$E_g$(Rb2MnP2Se6) = 2.41 eV.

With a band gap of around 1.88 eV, Pb2P2Se6 is a semiconductor.

With a band gap of 0.25 eV, Pb0.97Ge0.03Se is a narrow-gap material.

Consider Pb0.94Ge0.06Se, which has a band gap of about 0.28 eV.